Band gap
- Pb0.85Sn0.15Te: 0.11 eV
- Pd1.25Te2: 0 eV
- Cd0.2595Hg0.7405Te: 0.16 eV
- Te: 0.33 eV